The band gap of TaB2 is 0 eV, as it is metallic. YRuB2 is a metallic conductor, and has no band gap. LaPd2B2C is a metal, with no band gap. InBO3 is characterized by a band gap of around 5.3 eV. B2LaRh3 is metallic, so its band gap is 0 eV. B4LuRu4 has no band gap: it is a metal. What is the band gap of CePt3B? It has none, as it is a metal. The conduction band of Ba2Cd(BO2)6 lies 4.59 eV above its valence band. The conduction band of B4C lies about 2.09 eV above its valence band. Nb2B5 has a band gap of 0 eV. It is a metal.